Si0.096Ge0.882Sn0.022's band gap is 0.74 eV. The valence and conduction bands of Ag8GeTe6 are separated by approximately 0.43 eV. Li2In2GeS6 has a 3.45 eV band gap. What is the band gap of URh2Ge2? It has none, as it is a metal. The conduction band of Ba3Ge2O4Te3 lies 2.08 eV above its valence band. The valence and conduction bands of Cu2GeS2.4Se0.6 are separated by 1.57 eV.